In the laboratory, PbZr0.3Ti0.7O3 (P4mm) shows a unit cell of a = 3.98 Å, c = 4.14 Å.
In the laboratory, FeMo2O10 (P-1) shows a unit cell of 14.6 Å³ per atom.
According to lab measurements, Sr(RuO3)2 (P-31m, powder, 7.5 K) has a unit cell of a = 5.21 Å, c = 5.22 Å.
According to lab measurements, Tl3CoCl5 (I4/mcm) has a unit cell of a = 8.43 Å, c = 14.5 Å, 28.6 Å³ per atom.
According to lab measurements, Na2Al2Si3H4O12 (Fdd2, 293 K) has a unit cell of a = 18.29 Å, b = 18.67 Å, c = 6.62 Å, 12.3 Å³ per atom.
According to lab measurements, CaMnSn (P4/nmm) has a unit cell of a = 4.48 Å, c = 7.5 Å, 25.1 Å³ per atom.
According to lab measurements, Zn0.37Mg0.63Se (P63mc) has a unit cell of a = 4.12 Å.
In the laboratory, CHON (C2/c, 293 K) shows a unit cell of 9.5 Å³ per atom.
According to lab measurements, Pr4Ru2InGe4 (C2/m, 173 K) has a unit cell of a = 16.08 Å, b = 4.36 Å, c = 7.19 Å.
In the laboratory, CaCrP2O7 (P-1) shows a unit cell of 11.8 Å³ per atom.
In the laboratory, PbS (Fm-3m, film) shows a unit cell of a = 5.96 Å.
According to lab measurements, CsHoS2 (R-3m) has a unit cell of a = 4.05 Å, c = 24 Å.
In the laboratory, Ca3Al2Si3O12 (Ia-3d, 293 K) shows a unit cell of a = 11.85 Å, 10.4 Å³ per atom.
According to lab measurements, V2Cd(P2O7)2 (P-1) has a unit cell of a = 4.78 Å, b = 6.97 Å, c = 7.76 Å.
According to lab measurements, ThCuPO (P4/nmm) has a unit cell of c = 8.28 Å.
According to lab measurements, PtC4S2I2 (C2/c, 293 K) has a unit cell of 33.0 Å³ per atom.
According to lab measurements, CaSi6 (Cmcm, powder) has a unit cell of a = 4.5 Å.
According to lab measurements, Sr2GaTaO6 (I4/m, powder, 295 K) has a unit cell of a = 5.58 Å, c = 7.89 Å.
In the laboratory, H17C6NF2 (P212121, 293 K) shows a unit cell of a = 7.73 Å, b = 8.06 Å, c = 14.35 Å, 8.6 Å³ per atom.
According to lab measurements, Y0.98Dy0.02AlO3 (Pnma, doped, orthorhombic perovskite, Pbnm setting, 300 K) has a unit cell of a = 5.33 Å, b = 7.37 Å, c = 5.18 Å.
According to lab measurements, GdCu2Si2 (I4/mmm) has a unit cell of a = 3.92 Å, c = 9.99 Å, 15.4 Å³ per atom.
According to lab measurements, TiC0.5N0.5 (Fm-3m, 94.3% dense) has a unit cell of a = 4.28 Å.
According to lab measurements, BiOCl (P4/nmm, powder) has a unit cell of a = 3.89 Å.
According to lab measurements, FeS2 (Pa-3) has a unit cell of a = 5.42 Å, 13.2 Å³ per atom.
According to lab measurements, NbIr (P4/mmm) has a unit cell of a = 2.85 Å, c = 3.86 Å, 15.7 Å³ per atom.
According to lab measurements, Sr2Sb2Se3O2 (P21/c, powder, 295 K) has a unit cell of a = 9.42 Å, b = 4.06 Å, c = 13.34 Å.
According to lab measurements, BaNi2As1.858P0.142 (I4/mmm, 295 K) has a unit cell of a = 4.13 Å, c = 11.64 Å.
In the laboratory, KZnSb (P63/mmc) shows a unit cell of a = 4.54 Å, c = 10.5 Å.
According to lab measurements, Li3Cu2SbO6 (C2/m, powder) has a unit cell of a = 5.47 Å, b = 8.72 Å, c = 5.39 Å.
In the laboratory, Ce4Se3O4 (Amm2) shows a unit cell of c = 12.97 Å.
According to lab measurements, V3S (I-42m) has a unit cell of a = 9.47 Å, c = 4.59 Å, 12.9 Å³ per atom.
According to lab measurements, VPPbO6 (P21/c) has a unit cell of 12.9 Å³ per atom.